GaCuSe2 (I-42d, polycrystal): Increase of the lattice constant a per unit In fraction x in CuGa1-xInxSe2, from a linear fit over x = 0 to 1 (positive means a grows as In replaces Ga) by measurement -> value 0.168 A per unit In fraction